Rubidium chloride has a gap of approximately 8.29 eV.

Take the gap of SiH0.8O0.1Cl0.1 to be around 2.53 eV.

Bismuthyl chloride has a 3.22 eV gap.

CuBiSCl2 is characterized by a gap of 1.44 eV.